Measured properties

Fe3Se4 (C2/m, powder, monoclinic Cr3S4 type) by measurement -> magnetic order ferrimagnetic
GdPd (Cmcm, at 4.2 K, by magnetisation and heat capacity) by measurement -> magnetic order ferromagnetic
Cu2MnBO5 (P21/c, monoclinic ludwigite) by measurement -> magnetic order ferrimagnetic
EuPtGe3 (I4mm, BaNiSn3-type tetragonal) by measurement -> magnetic order antiferromagnetic
Er2Si3Rh (P63/mmc, with spin-glass freezing alongside, down to 1.8 K, from heat capacity in magnetic fields, on a polycrystal) by measurement -> magnetic order antiferromagnetic
MnFe2O4 (Fd-3m, at 1.6 K, by neutron diffraction, on a powder) by measurement -> magnetic order ferrimagnetic
NiO (Fm-3m, in a type-II pattern) by measurement -> magnetic order antiferromagnetic
Sr2Mn2O5 (Pbam, in a pattern doubling the 3.8 Å axis, at 20 K, by neutron diffraction, on a powder) by measurement -> magnetic order antiferromagnetic
CeTe (Fm-3m, in a type-II pattern, by neutron diffraction, at low temperature) by measurement -> magnetic order antiferromagnetic
ErNi2B2C (Immm, orthorhombic low-temperature magnetic phase) by measurement -> magnetic order antiferromagnetic
NdCo2Si2 (I4/mmm, of the Nd moments, in a simple collinear pattern, by neutron diffraction, on a single crystal, at low temperature, for Nd) by measurement -> magnetic order antiferromagnetic
CrCl2 (Pnnm, at 4.2 K, by neutron diffraction, on a powder) by measurement -> magnetic order antiferromagnetic
Er0.5Ho0.5Mn6Sn6 (P6/mmm, hexagonal MgFe6Ge6-type) by measurement -> magnetic order ferrimagnetic
MoOPO4 (P4/n, tetragonal, 5 K) by measurement -> magnetic order antiferromagnetic
Na2PrO3 (C2/c, most likely in a Néel pattern, at 1.5 K, by muon spin spectroscopy, on a powder) by measurement -> magnetic order antiferromagnetic
BaMn2As2 (I4/mmm, powder, tetragonal ThCr2Si2-type, 10 K) by measurement -> magnetic order antiferromagnetic